Laboratory data

[measured] ZnO (P63mc, 10 K): highest zone-centre phonon = 551.7 cm⁻¹
[measured] Cs2NaY0.99Cr0.01Cl6 (Fm-3m, 295 K): highest zone-centre phonon = 284 cm⁻¹
[measured] NdVO4 (I41/amd): highest zone-centre phonon = 871 cm⁻¹
[measured] LuMnO3 (P63cm, 10 K): highest zone-centre phonon = 692 cm⁻¹
[measured] Cs2NaInCl6 (Fm-3m, powder): highest zone-centre phonon = 292 cm⁻¹
[measured] Ca1.000Mg0.002Mn0.001Fe0.001Al0.004Ti0.001Si0.994O3 (P-1, 298 K): highest zone-centre phonon = 1084 cm⁻¹
[measured] AgVOF4 (P21/c, powder, 295 K): highest zone-centre phonon = 1008 cm⁻¹
[measured] SmMnO3 (Pnma): highest zone-centre phonon = 606.6 cm⁻¹